| Crystal | $E_g$ (eV) |
|---|---|
| NbMo6S8 | 0 |
| Dy2Mo2O7 | 0.17 |
| MoRh2 | 0 |
| CdMo6S8 | 0 |
| MoH2Te2O8 | 3.39 |
| molybdenum diboride (MoB2) | 0 |
| Bi2MoO6 | 2.7 |
| MoC0.5 | 0 |
| TlMo6O17 | 0 |
| molybdenum diarsenide (MoAs2) | 0 |